Table 7. Band gap of some solids
Material	E_g (eV)
EuV₂BiO₈	2.64
TlBiP₂Se₆	1.23
Li₃Bi	0.7
GeBi₄Te₇	0.21
Bi0.3Sb1.7Te3	0.2
BiZn₂VO₆	2.4